Table 1. Forbidden gap of some solids
Material	$E_g$ (eV)
Pb2Ti4O9F2	3.0
cerium fluorosulfide	2.08
LaS0.813Se0.187F	2.53
BaCuSeF	3.0
lithium calcium aluminum fluoride (LiCaAlF6)	12.65
Ba2SnSe3F2	2.49